Experimental results

## CdF2 (Fm-3m): Approximate solubility limit of indium fluoride in fluorite-type CdF2, that is, the largest share of Cd replaced by In3+ (charge compensated by interstitial fluoride) with the fluorite structure kept
Experimental results
value: 15 mol%

## Te (P3221): Approximate solubility limit of Bi in tellurium made by high-pressure synthesis, in mole percent of Bi
Experimental results
value: 0.1 mol%